Laboratory data

Measurements on KNdS2 (R-3m) yield a unit cell of c = 21.9 Å. By experiment, one obtains for Na2EuCO3F3 (Pbca) a unit cell of a = 6.596 Å, b = 10.774 Å, c = 14.09 Å, 12.52 Å³ per atom.